Q: What Debye temperature has been measured for LaV2Al20 (Fd-3m, powder, CeCr2Al20-type cubic, calorimetric)?
A: 430 K.